Table 6. Bandgap of some solids
Material	Eg (eV)
DyCrO3	3.28
Bi12TiO20	3.1
Sr2Cu(ClO)2	2.0
TaON (P21/c)	2.4
KPb2C2O6F	3.9
Mg(SbO3)2	4.05
CsMoO3(IO3)	3.1
Zn3Ta2O8	4.5
La3InO	0
TiSnO3	1.82